Measured properties

[measured] CeTiGe (P4/nmm, powder): unit cell = a = 4.143 Å, c = 7.96 Å
[measured] KLu(MoO4)2 (Pbcn, orthorhombic layered, Pbcn setting, 100 K): unit cell = a = 5.029 Å, b = 18.252 Å, c = 7.817 Å
[measured] Na2ScCuF7 (Pnma): unit cell = a = 10.534 Å, b = 7.26 Å, c = 7.658 Å, 13.31 Å³ per atom
[measured] Ho2S3 (P21/m, powder, 293 K): unit cell = a = 17.462 Å, b = 4.002 Å, c = 10.124 Å